GaP (F-43m, Hall, 300 K) by measurement -> electron mobility 196 cm²/(V s)
Al2Ga3N5 (P63mc, 1.6e+18 carriers per cm³, Hall, 295 K) by measurement -> electron mobility 60 cm²/(V s)
Cs2SnI6 (Fm-3m, Hall, 300 K) by measurement -> electron mobility 7.17 cm²/(V s)
Mg2Sn (Fm-3m, Hall, 300 K) by measurement -> electron mobility 320 cm²/(V s)
Zn0.05Cd0.95S (P63mc, 3.6e+17 carriers per cm³, Hall, 300 K) by measurement -> electron mobility 285 cm²/(V s)
ZnSe (F-43m, 295 K) by measurement -> electron mobility 600 cm²/(V s)
VFe1.10Sb (F-43m, 1.6e+20 carriers per cm³, Hall, 300 K) by measurement -> electron mobility 33 cm²/(V s)
InAs0.05P0.95 (F-43m, 1.8e+16 carriers per cm³, Hall, 300 K) by measurement -> electron mobility 2856 cm²/(V s)
Zn0.1Cd0.9S (P63mc, 2.2e+17 carriers per cm³, Hall, 300 K) by measurement -> electron mobility 250 cm²/(V s)
CsPbBr3 (Pnma, drift, 295 K) by measurement -> electron mobility 63 cm²/(V s)
Zn(InS2)2 (R3m, Hall, 295 K) by measurement -> electron mobility 20 cm²/(V s)
CdS (P63mc, in the basal plane, drift, 295 K) by measurement -> electron mobility 265 cm²/(V s)
PbBi4Te7 (P-3m1, polycrystal, 97% dense, 2.7e+20 carriers per cm³, Hall, 295 K) by measurement -> electron mobility 45 cm²/(V s)
GeBi4Te7 (P-3m1, polycrystal, 2.7e+19 carriers per cm³, Hall, 300 K) by measurement -> electron mobility 49 cm²/(V s)
CdGeP2 (I-42d, 295 K) by measurement -> electron mobility 100 cm²/(V s)
Mg2Ge0.2Si0.8 (Fm-3m, Hall, 300 K) by measurement -> electron mobility 310 cm²/(V s)
Zn0.08Cd0.92S (P63mc, 3.4e+17 carriers per cm³, Hall, 300 K) by measurement -> electron mobility 210 cm²/(V s)
SnS2 (P-3m1, Hall, 295 K) by measurement -> electron mobility 51.5 cm²/(V s)
Pb0.75Sn0.25Se (Fm-3m, 1.4e+18 carriers per cm³, Hall, 295 K) by measurement -> electron mobility 1200 cm²/(V s)
Bi2S3 (Pnma, 300 K) by measurement -> electron mobility 200 cm²/(V s)
Zn3N2 (Ia-3, 3.1e+18 carriers per cm³, Hall, 295 K) by measurement -> electron mobility 395 cm²/(V s)
PbSe (Fm-3m, polycrystal, 7.5e+18 carriers per cm³, Hall, 295 K) by measurement -> electron mobility 1200 cm²/(V s)
In3GaAs4 (F-43m, Hall, 300 K) by measurement -> electron mobility 4800 cm²/(V s)
Mg2Si (Fm-3m, Hall, 300 K) by measurement -> electron mobility 350 cm²/(V s)